{"formula": "TiFe2 (P63/mmc)", "source": "experimental", "melting point [K]": 1700}
{"formula": "C8H19AlCl2N2 (P21)", "source": "experimental", "melting point [K]": 362}
{"formula": "Te (P3221)", "source": "experimental", "melting point [K]": 722.7}
{"formula": "CuCl (P63mc)", "source": "experimental", "melting point [K]": 695}
{"formula": "ErZn (Pm-3m)", "source": "experimental", "melting point [K]": 1398}
{"formula": "LiMnPO4 (Pnma)", "source": "experimental", "melting point [K]": 1292}
{"formula": "K (Im-3m)", "source": "experimental", "melting point [K]": 337}
{"formula": "BaAl2O4 (P6322)", "source": "experimental", "melting point [K]": 2103}
{"formula": "Ar (Fm-3m)", "source": "experimental", "melting point [K]": 83.78}
{"formula": "KI (Fm-3m)", "source": "experimental", "melting point [K]": 954}
{"formula": "C10H7NOS2 (P21/c)", "source": "experimental", "melting point [K]": 478}
{"formula": "C16H18N2O4 (C2/c)", "source": "experimental", "melting point [K]": 442}
{"formula": "SrMoO4 (I41/a)", "source": "experimental", "melting point [K]": 1763}
{"formula": "PbSe (Fm-3m)", "source": "experimental", "melting point [K]": 1351}
{"formula": "CaCl2 (P42/mnm)", "source": "experimental", "melting point [K]": 1048}
{"formula": "C4H8N2OS (P21/c)", "source": "experimental", "melting point [K]": 420.2}
{"formula": "ZnSe (P63mc)", "source": "experimental", "melting point [K]": 1799}
{"formula": "K2TeBr6 (Fm-3m)", "source": "experimental", "melting point [K]": 920}
{"formula": "Li8CeO6 (R-3)", "source": "experimental", "melting point [K]": 1385}
{"formula": "VSi2 (P6222)", "source": "experimental", "melting point [K]": 1950}
{"formula": "CsCl (Fm-3m)", "source": "experimental", "melting point [K]": 919.1}
{"formula": "C18H4F14N4 (P21/c)", "source": "experimental", "melting point [K]": 458}
{"formula": "LaScO3 (Pnma)", "source": "experimental", "melting point [K]": 2660}
{"formula": "Ba3MgTa2O9 (Pm-3m)", "source": "experimental", "melting point [K]": 3373}
{"formula": "C8H10 (P21/c)", "source": "experimental", "melting point [K]": 178.1}
{"formula": "SnPt3 (Pm-3m, polycrystal)", "source": "experimental", "melting point [K]": 1675}
{"formula": "Ca2MgSi2O7 (P-421m)", "source": "experimental", "melting point [K]": 1727}
{"formula": "LiPb (Pm-3m)", "source": "experimental", "melting point [K]": 755}
{"formula": "Ir (Fm-3m)", "source": "experimental", "melting point [K]": 2719}
{"formula": "In2Bi (P63/mmc)", "source": "experimental", "melting point [K]": 362}
{"formula": "Tb2Ti2O7 (Fd-3m)", "source": "experimental", "melting point [K]": 2133}
{"formula": "Ni3Ge (Pm-3m)", "source": "experimental", "melting point [K]": 1405}